Some typical values of the gap are 2.95 eV for Na₂Te₃Mo₃O₁₆, 0.49 eV for NaCu₅S₃, 0 eV for Na(FeSb₃)₄, 4.84 eV for Rb₃Na(MoO₄)₂, 4.5 eV for NaAl(MoO₄)₂ and 1.5 eV for NaHfCuS₃.